Cu3SbS4 (I-42m, powder): Arsenic fraction x in Cu3AsxSb1-xS4 at which tetragonal famatinite and orthorhombic enargite coexist after annealing at 595 degC; with less As the famatinite structure is kept, with more As enargite forms by measurement -> value 0.8 As fraction x of the Sb sites